Be2SiO4 is an insulator with a band gap of approximately 8.5 eV.

Ce3Br(SiS4)2 exhibits a band gap of approximately 2.82 eV.

Ce2SiS5 has a wider band gap (2.34 eV) than K2EuSiSe5 (2.0 eV).

ThIrSi has a band gap of 0 eV. It is a metal.

RuSi's band gap is about 0.26 eV.

CePt3Si is metallic, so its band gap is 0 eV.

AgLaSiS4 (P21/c) (E_g = 3.33 eV) is a wide-gap material.

PdSi has a band gap of 0 eV. It is a metal.

KYbSiS4 is known to have a band gap of 2.34 eV.